The band gap of PrPt3Si is 0 eV, as it is metallic. It takes 0.1 eV to lift an electron across the band gap of platinum diantimonide. The band gap of platinum disulfide is around 0.95 eV. Pt2Y is a metal ($E_g$ = 0 eV). ScPt2 has no band gap: it is a metal. What is the band gap of platinum silicide? It has none, as it is a metal.